Laboratory data

| formula | electron mobility [cm²/(V s)], experimental |
|---|---|
| SnS (Pnma, 3e+17 carriers per cm³, Hall, 300 K) | 252 |
| GaAs (F-43m, 300 K) | 8500 |
| BaSnO3 (Pm-3m, 3e+18 carriers per cm³, Hall, 300 K) | 180 |
| ZrNiSn (F-43m, polycrystal, Hall, 295 K) | 25 |
| Cd3P2 (P42/nmc, Hall, 300 K) | 1500 |
| Ga2O3 (C2/m, film, Hall, 295 K) | 184 |
| BiTe0.98I1.02 (P3m1, 2.4e+19 carriers per cm³, Hall, 300 K) | 86 |
| CdO (Fm-3m, film, 2.6e+19 carriers per cm³, Hall, 295 K) | 124 |
| Ti0.995Nb0.005O2 (P42/mnm, film, 300 nm, in the basal plane, Hall, 295 K) | 0.3 |
| Cs2SnI6 (Fm-3m, Hall, 300 K) | 7.17 |
| Hf3Co(CuS4)2 (Fd-3m, 6.8e+16 carriers per cm³, Hall, 298 K) | 8 |
| BaZrS3 (Pnma, film, 2.7e+20 carriers per cm³, Hall, 295 K) | 13.7 |
| Mg2Ge0.8Si0.2 (Fm-3m, 3.5e+17 carriers per cm³, Hall, 300 K) | 310 |
| ZrCoBi (F-43m, polycrystal, 98.1% dense, 3.1e+20 carriers per cm³, Hall, 295 K) | 1.37 |
| Sn3N4 (Fd-3m, film, 1e+18 carriers per cm³, Hall, 295 K) | 1 |
| In0.33Ga0.67N (P63mc, 300 nm, 1.7e+19 carriers per cm³, along c, 295 K) | 65 |
| ZnSe (F-43m, drift, 295 K) | 400 |
| InAs0.59P0.41 (F-43m, 3.3e+16 carriers per cm³, Hall, 300 K) | 4000 |
| Zn0.05Cd0.95S (P63mc, 3.6e+17 carriers per cm³, Hall, 300 K) | 285 |
| AgCl (Fm-3m, drift, 298 K) | 49.5 |
| KTaO3 (Pm-3m, Hall, 295 K) | 30 |
| InAs (F-43m, 300 K) | 40000 |
| HgSe (F-43m, 295 K) | 18500 |
| Cd0.992Hg3.008Te4 (F-43m, 1.9e+16 carriers per cm³, Hall, 296 K) | 7700 |